With a band gap of 3.9 eV, Ba₂WO₅ is a wide-gap material. For CuBi(WO₄)₂, $E_g$ = 1.8 eV.